Measured properties

As measured, CuAlTe2 (I-42d, subtracted, 300 K) is found to have a thermal conductivity of 5.6 W/(m K).
As measured, CdGeAs2 (I-42d, polycrystal, 300 K) is found to have a thermal conductivity of 4 W/(m K).
Cr2O3 (R-3c, 300 K) was studied experimentally, and its thermal conductivity equals 16 W/(m K).
As measured, GdVO4 (I41/amd, in the basal plane, 295 K) is found to have a thermal conductivity of 8.5 W/(m K).